Cu9Al4 has a band gap of 0 eV. It is a metal.

How wide is the band gap in lithium aluminum selenide (LiAlSe2)? It's around 3.6 eV.

AlRu is a metal, with no band gap.

CeCu3Al2 is metallic, so its band gap is 0 eV.

For Cu3Al2, the band gap is zero.

It takes around 4.5 eV to lift an electron across the band gap of NaAl(MoO4)2.